The forbidden gap is 2.31 eV for AgAl0.2Ga0.8O2, 0 eV for KOs2O6, 3.8 eV for Cu6Si6O24H12, 2.9 eV for Sr3Sc2Cu2Se2O5, 1.8 eV for CeVO4 and 2.6 eV for CsAu(IO3)4.